Another example is Eu(ZnAs)2, with a band gap of approximately 1.12 eV. As4U3 is a metal, with no band gap.